Experimental results

[experimental] H10PbC6I4N2 (Pc, 293 K): unit cell = 17.26 Å³ per atom
[experimental] NdSi2Ag2 (I4/mmm): unit cell = a = 4.212 Å, c = 10.69 Å, 18.97 Å³ per atom
[experimental] Ca0.95Dy0.05Ti0.95Al0.05SiO5 (C2/c): unit cell = a = 6.543 Å
[experimental] ScH5CPO4F (P212121, 93 K): unit cell = a = 7.532 Å, b = 8.081 Å, c = 8.721 Å, 10.21 Å³ per atom
[experimental] Ba7Ru4Cl2O15 (R-3m): unit cell = a = 5.779 Å, c = 51.673 Å, 17.79 Å³ per atom
[experimental] Bi9AuBr9 (P21/c): unit cell = 31.11 Å³ per atom
[experimental] NaNbO3 (Pm-3m): unit cell = a = 3.94 Å, 12.24 Å³ per atom
[experimental] Cr0.61Al0.39N (Fm-3m, film): unit cell = a = 4.145 Å
[experimental] Rb2Mo15S19 (R-3c): unit cell = a = 9.433 Å, c = 56.27 Å, 20.07 Å³ per atom
[experimental] LuB2Os3 (P6/mmm, polycrystal): unit cell = a = 5.461 Å, c = 3.07 Å
[experimental] H5PdC4SO3F3 (R-3, 100 K): unit cell = a = 20.56 Å, c = 10.045 Å, 12.02 Å³ per atom
[experimental] EuC6N9 (Cmcm): unit cell = a = 7.767 Å, b = 11.351 Å, c = 10.137 Å, 13.96 Å³ per atom
[experimental] C6H4N3Se2S2 (P21/c, 293 K): unit cell = 10.76 Å³ per atom
[experimental] K2PtC2 (P-3m1, powder, 4 K): unit cell = a = 5.094 Å, c = 5.227 Å
[experimental] Ga4SnS7 (Pc, 293 K): unit cell = 22.91 Å³ per atom
[experimental] RbScAs2O7 (P21/c, 293 K): unit cell = 15.93 Å³ per atom
[experimental] ThCr2B6 (Immm): unit cell = a = 3.158 Å, b = 6.591 Å, c = 8.364 Å
[experimental] Ti0.99Ru0.01O2 (I41/amd, nanostructure): unit cell = c = 9.529 Å
[experimental] BaSrFe4O8 (P-6m2): unit cell = a = 5.448 Å, c = 8.091 Å, 14.86 Å³ per atom
[experimental] Rb3TaO8 (I-42m, powder): unit cell = a = 7.063 Å
[experimental] BaFe2As2 (I4/mmm, powder, tetragonal ThCr2Si2-type, 175 K): unit cell = a = 3.957 Å, c = 12.969 Å
[experimental] EuAuSb (P63/mmc): unit cell = c = 8.488 Å
[experimental] Pb5SO8 (P21/c): unit cell = a = 7.297 Å, b = 11.698 Å, c = 11.498 Å
[experimental] LiInCr4S8 (F-43m, powder, A-site ordered cubic spinel, 300 K): unit cell = a = 10.132 Å